Band-gap energy
- LiBaF3: 9.8 eV
- BaMgF4: 9.5 eV
- Pb2Ti4O9F2: 3.0 eV
- Ba2SnSe3F2: 2.49 eV
- BaF2: 10.59 eV
- Ba3Fe2O5Cu2S2: 1.03 eV
- Fe2O3: 2.2 eV
- Fe2SiSe4: 0.66 eV
- FeCr2O4: 2.5 eV
- YFeO3: 2.6 eV